Band-gap energy
- Sr2ZnSn2OS6: 3.52 eV
- ZnIn2S4 (hexagonal): 2.29 eV
- zinc nitride fluoride: 2.8 eV
- Eu(ZnAs)2: 1.12 eV
- ZnEuGeS4: 2.26 eV
- K2ZnSn2Se6: 1.71 eV